Going from BGGSe to BaZr0.84Fe0.16O3, the band gap rises from 2.22 eV to 3.0 eV.